Values from experiment

KDyS2 (R-3m) | experimental | unit cell a = 4.03 Å
NaCdCo2F7 (Fd-3m, cubic pyrochlore, Na/Cd disordered on 16d, 200 K) | experimental | unit cell a = 10.35 Å